The band gap of Tm2O3 is about 5.4 eV.

TmIn3 has a band gap of 0 eV. It is a metal.

With a band gap of about 3.66 eV, Lu0.5Tm0.5VO4 is a wide-gap material.

Tl is metallic, so its band gap is 0 eV.